Laboratory data

Researchers measured FeMn4SiB2 (I4/mcm, polycrystal, 5 K) and found that its saturation moment per atom is 0.88 μB.
Researchers measured Sr0.8Ba0.2RuO3 (P4/mmm, 16 nm) and found that its saturation moment per atom is 0.34 μB.
When MnSi0.6667Te2 (P-31c, in the basal plane, 5 K) is measured, the saturation moment per atom is 0.44 μB.
When Fe2.5V0.5Ge (Fm-3m, cubic L21 Heusler, 5 K) is measured, the saturation moment per atom is 0.66 μB.
Researchers measured Tb(SiRh)2 (I4/mmm, 4.2 K) and found that its saturation moment per atom is 1.8 μB.
Researchers measured Mn2CoSn (F-43m, polycrystal, 5 K) and found that its saturation moment per atom is 0.74 μB.
Researchers measured Fe2MnSi0.5Ga0.5 (Fm-3m, 4 K) and found that its saturation moment per atom is 0.36 μB.
Researchers measured MnFe4Si3 (P63/mcm, 20 K) and found that its saturation moment per atom is 0.95 μB.